Values from experiment

- LaGaO3 (Pnma): Sr fraction x on the La site at which La1-xSrxGaO3 crystals change from Pbnm (found for x = 0 to 0.10) to body-centred orthorhombic Ibmm: value (lab-measured) 0.12 Sr per La site